Experimental results

Researchers measured InH3I2O8 (P-1, 293 K) and found that its unit cell is 13.04 Å³ per atom. Researchers measured ErMg (Pm-3m) and found that its unit cell is a = 3.756 Å, 26.49 Å³ per atom. When C10H32BiI9N4 (Cmcm, 273 K) is measured, the unit cell is a = 11.885 Å, b = 11.852 Å, c = 23.941 Å, 15.06 Å³ per atom. When Sc2CrB6 (Pbam) is measured, the unit cell is a = 8.791 Å, b = 11.054 Å, c = 3.3 Å, 8.91 Å³ per atom. Researchers measured LiFePO4 (Pnma, powder, olivine (triphylite), Pnma setting, 300 K) and found that its unit cell is a = 10.343 Å, b = 6.018 Å, c = 4.701 Å. Researchers measured Sn(SeO3)2 (P21/c) and found that its unit cell is a = 4.784 Å, b = 8.529 Å, c = 6.943 Å. Researchers measured BaZn2P2 (I4/mmm) and found that its unit cell is a = 4.019 Å, c = 13.228 Å, 21.37 Å³ per atom. When Cs2NaYCl6 (Fm-3m) is measured, the unit cell is a = 10.74 Å, 30.97 Å³ per atom. Researchers measured Sn4P3 (R-3m, 295 K) and found that its unit cell is a = 3.971 Å, c = 35.397 Å. Researchers measured Hf2SeB (P63/mmc) and found that its unit cell is a = 3.522 Å. When KFeS2 (C2/c) is measured, the unit cell is 24.80 Å³ per atom. When Li2C2O4 (P21/c) is measured, the unit cell is a = 3.4 Å.